| Crystal | Band gap (eV) |
|---|---|
| AgTlSe2 | 0.72 |
| silver indium selenide | 1.23 |
| BaFe2Se3 | 0.25 |
| Cd0.37Zn0.63Se | 2.23 |
| NaK3Sn3Se8 | 2.2 |
| BiPdSe | 0 |